Measured properties

| formula | Vickers hardness [GPa], lab-measured |
|---|---|
| Ag2Se (P212121, polycrystal, load 2.94 N) | 0.34 |
| SnO2 (P42/mnm, load 0.98 N) | 12 |